Values from experiment

## Al8Co17Cr17Cu8Fe17Ni33 (Fm-3m, fcc solid solution (A1))
Experimental results
unit cell: a = 3.588 Å

## NaBrO3 (P213)
Experimental results
unit cell: a = 6.72 Å, 15.17 Å³ per atom

## C4S3Cl4 (P-1, 180 K)
Experimental results
unit cell: 21.18 Å³ per atom

## Sr2LiAlSi2 (Cmce, Na2LiAlP2 type, orthorhombic, Cmce setting, 200 K)
Experimental results
unit cell: a = 12.528 Å, b = 14.468 Å, c = 6.274 Å

## Rb2Pd3Se4 (Fddd, powder)
Experimental results
unit cell: a = 11.076 Å

## Ca2BN2Cl (Pnma)
Experimental results
unit cell: a = 11.667 Å, b = 3.903 Å, c = 8.998 Å

## GeAsSe (Pnna)
Experimental results
unit cell: a = 5.062 Å, b = 10.117 Å, c = 11.687 Å, 24.94 Å³ per atom

## KAg3Se2 (C2/m)
Experimental results
unit cell: 23.98 Å³ per atom

## CeVO4 (I41/amd)
Experimental results
unit cell: a = 7.354 Å, c = 6.488 Å, 14.62 Å³ per atom

## CsGd(MoO4)2 (P2/c, powder)
Experimental results
unit cell: a = 9.529 Å, b = 5.082 Å, c = 8.056 Å

## Mg0.84Cu0.16Al2O4 (Fd-3m, cubic spinel, 300 K)
Experimental results
unit cell: a = 8.082 Å

## In7Te10 (R32)
Experimental results
unit cell: a = 14.873 Å, c = 18.91 Å, 35.52 Å³ per atom

## Y2P4O13 (C2221)
Experimental results
unit cell: a = 6.982 Å, b = 17.282 Å, c = 8.539 Å, 13.56 Å³ per atom

## B (Pnnm)
Experimental results
unit cell: a = 5.058 Å, b = 5.625 Å, c = 6.988 Å

## Zn2AsHO5 (Pnnm)
Experimental results
unit cell: a = 8.306 Å, b = 8.524 Å, c = 6.043 Å, 11.88 Å³ per atom

## Si3N4 (P31c)
Experimental results
unit cell: a = 7.765 Å, c = 5.628 Å, 10.49 Å³ per atom